Laboratory data

[lab-measured] GaS (P63/mmc): Relative pressure coefficient (1/ν)(dν/dP) of the 74 cm-1 E1g half-layer shear Raman mode of bulk GaS under hydrostatic pressure (not biaxial strain); positive means stiffening on compression: value = 1 1e-6 per bar